MgAl₂S₄ exhibits a bandgap of about 4.14 eV.

Sr₃GeOS₄ has a 4.1 eV bandgap.

SnBi₂S₄ (Eg = 0.54 eV) is a semiconductor.

CdYb₂S₄ is characterized by a bandgap of 2.5 eV.